Pd₂YSn is metallic, so its band gap is 0 eV. Take the band gap of YVO₄ to be approximately 3.7 eV. Xe possesses a band gap of 9.3 eV. What is the band gap of Sr₂CaWO₆? It is around 3.6 eV.